As measured, Lu3Al5O12 (Ia-3d) is found to have an elastic constant C11 of 342 GPa.
As measured, ReB2 (P63/mmc, hexagonal ReB2 type, 295 K) is found to have an elastic constant C11 of 674 GPa.